The energy gap of ThNi₅ is 0 eV, as it is metallic. What is the energy gap of ThIr? It has none, as it is a metal. Thorium oxide (ThO₂) is an insulator with an energy gap of about 5.75 eV. For Ir₂Si₂Th, the energy gap is zero.